Bandgap
- Tc₃Mo: 0 eV
- technetium (Tc): 0 eV
- Cd0.95Be0.05Te: 1.64 eV
- Ba₂CdTeO₆: 3.3 eV
- Cd0.9716Zn0.0284Te: 1.53 eV
- GeBi₄Te₇: 0.21 eV
- K₂Cd₂Te₃: 1.93 eV
- BaCuTeF: 2.3 eV
- Sr₂NiTeO₆: 3.71 eV
- dibismuth tritelluride: 0.15 eV